| Crystal | $E_g$ (eV) |
|---|---|
| AgGaO2 (β) | 2.18 |
| AgCNO | 4.0 |
| BaIn2O4 | 2.8 |
| LiMgP0.83V0.17O4 | 3.9 |
| Sr3Ge2O4Se3 | 2.96 |
| Hg2Ta2O7 | 1.8 |
| CrFeO3 | 1.67 |
| Sr2ZnCu2(SeO)2 | 2.16 |
| Sr2CrNbO6 | 2.36 |
| CuB2O4 | 4.0 |